The band gap of Pb0.9Cd0.1I2 is about 2.4 eV.

The conduction band of Zn(IO3)2 lies around 3.9 eV above its valence band.

Tl2TeI6 has a 1.47 eV band gap.

It takes 0.69 eV to lift an electron across the band gap of Te2I.

What is the band gap of Hg3S2I2? It is approximately 2.25 eV.

SbSeI has a band gap of about 1.7 eV.